The band-gap energy is 2.65 eV for Zn0.51Ga0.49N0.49O0.51, 1.59 eV for C24H66N6O3Bi3I17, 0 eV for VN0.80, 0 eV for CeN, 1.55 eV for Sn3N4, 2.45 eV for Na2FeH4C5(N2O)3, 2.5 eV for MnGeN2, 1.55 eV for Ca3N2, 2.2 eV for CsTaN2 and 2.8 eV for Zn2NF.